Iron arsenic sulfide has a forbidden gap of 0.78 eV. SnS1.6Se0.4 is a semiconductor. Its forbidden gap is about 1.9 eV. Cs2Ga2S5 possesses a forbidden gap of approximately 2.91 eV. Zn0.05Cd0.95S is known to have a forbidden gap of 2.48 eV. For cerous sulfide (Ce2S3), the forbidden gap is about 2.0 eV. It takes around 3.0 eV to lift an electron across the forbidden gap of Rb4GeP4S12.